Reported measurements

Experiment gives CsK2YbP2O8 (P-3m1, 293 K) a unit cell of a = 5.62 Å, c = 7.998 Å, 15.63 Å³ per atom. Experiment gives Li6NiCl8 (Fm-3m, powder) a unit cell of a = 10.235 Å. Experiment gives C10H9BrClNO2 (P21, 110 K) a unit cell of 10.69 Å³ per atom. Experiments find that SnCo3N (Pm-3m, powder, 298 K) has a unit cell of a = 3.851 Å. Experiments find that KAlH4 (I41/a) has a unit cell of a = 5.442 Å, c = 12.661 Å, 15.62 Å³ per atom. Experiment gives La6Ge3I5 (C2/m) a unit cell of 35.78 Å³ per atom. Experiment gives La5Re3NiO16 (P-1, powder) a unit cell of c = 10.173 Å. Experiment gives CoSb3 (Im-3) a unit cell of a = 9.039 Å.